Experimental results

LiF (Fm-3m, with the zero-point energy taken out) | measured | cohesive energy 4.5 eV per atom